As measured, CeMnGe (P4/nmm, powder, for Ce, 2 K) is found to have an ordered moment of 2.2 μB.

As measured, NdFeAsO (Cmme, powder, orthorhombic 1111-type (ZrCuSiAs-derived), for Fe, 1.65 K) is found to have an ordered moment of 0.5 μB.